Values from experiment

| formula | longitudinal speed of sound [km/s], experimental |
|---|---|
| SrRuO3 (Pnma, polycrystal, 295 K) | 6.3 |
| Y2O3 (Ia-3, at room temperature, by a pulse-echo method, on a polycrystal) | 6.9 |